Researchers measured EuAgSb (P63/mmc, ceramic, hexagonal, Ag site fully occupied) and found that its longitudinal speed of sound is 3.43 km/s. When CrAgSe2 (R3m, at room temperature, by the ultrasonic pulse-echo method) is measured, the longitudinal speed of sound is 3.65 km/s. Researchers measured Ni (Fm-3m, polycrystal, 295 K) and found that its longitudinal speed of sound is 6.04 km/s. Researchers measured Mg(HO)2 (P-3m1) and found that its longitudinal speed of sound is 6.33 km/s. Researchers measured Bi2S3 (Pnma) and found that its longitudinal speed of sound is 2.864 km/s. Researchers measured Ta (Im-3m, polycrystal) and found that its longitudinal speed of sound is 4.16 km/s. Researchers measured Ca3Al2Si3O12 (Ia-3d, 295 K) and found that its longitudinal speed of sound is 9.331 km/s. Researchers measured BaBi1.98Sm0.02Nb2O9 (I4/mmm) and found that its longitudinal speed of sound is 4.384 km/s. Researchers measured CuInTe2 (I-42d, polycrystal, 295 K) and found that its longitudinal speed of sound is 3.516 km/s. Researchers measured Mg2SiO4 (Pnma, at room temperature, from the elastic moduli and density) and found that its longitudinal speed of sound is 8.59 km/s. Researchers measured KCl (Fm-3m, from the elastic moduli and density) and found that its longitudinal speed of sound is 3.93 km/s. When LuNiSb (F-43m, polycrystal, 295 K) is measured, the longitudinal speed of sound is 4.5 km/s. Researchers measured U (Cmcm, polycrystal) and found that its longitudinal speed of sound is 3.45 km/s. When KI (Fm-3m, at 298 K) is measured, the longitudinal speed of sound is 2.62 km/s. When SnO2 (P42/mnm, polycrystal) is measured, the longitudinal speed of sound is 6.91 km/s. When AlN (P63mc) is measured, the longitudinal speed of sound is 10.92 km/s. Researchers measured Ni4Sb8.2Sn3.8 (Im-3, 99% dense, 295 K) and found that its longitudinal speed of sound is 4.11 km/s. Researchers measured ZnFe2O4 (Fd-3m) and found that its longitudinal speed of sound is 6.918 km/s. When Al2SiO5 (P-1, polycrystal, 97.6% dense) is measured, the longitudinal speed of sound is 9.211 km/s. Researchers measured Mg3Al2Si3O12 (Ia-3d, 295 K) and found that its longitudinal speed of sound is 9.101 km/s. When CaSO4 (Cmcm, from the bulk and shear moduli) is measured, the longitudinal speed of sound is 5.63 km/s. Researchers measured Mg3Bi2 (P-3m1, polycrystal) and found that its longitudinal speed of sound is 3.12 km/s. Researchers measured YS (Fm-3m, from the elastic constants, on a single crystal) and found that its longitudinal speed of sound is 5.79 km/s. Researchers measured LuPO4 (I41/amd, as a Hill average, from the elastic constants) and found that its longitudinal speed of sound is 6.4 km/s. When UN (Fm-3m, corrected to zero porosity, by ultrasonic pulse-echo, on a polycrystal) is measured, the longitudinal speed of sound is 4.8 km/s. Researchers measured YS (Fm-3m) and found that its longitudinal speed of sound is 5.794 km/s. Researchers measured Ba0.42Ni4Sb8.2Sn3.8 (Im-3, 98% dense, 295 K) and found that its longitudinal speed of sound is 4.19 km/s. When Ti3AlC2 (P63/mmc, polycrystal) is measured, the longitudinal speed of sound is 8.88 km/s. When Zr (P63/mmc, polycrystal) is measured, the longitudinal speed of sound is 4.698 km/s. Researchers measured SrAgSb (P63/mmc, polycrystal, 295 K) and found that its longitudinal speed of sound is 3.803 km/s. When Mg (P63/mmc, polycrystal, 295 K) is measured, the longitudinal speed of sound is 5.77 km/s. When Cu2Ga0.1Ge0.9Se3 (Imm2, 295 K) is measured, the longitudinal speed of sound is 3.53 km/s.